The band gap of Cu₃BiS₃ is 1.2 eV.

Cu2ZnSnS0.92Se3.08 is characterized by a band gap of 1.19 eV.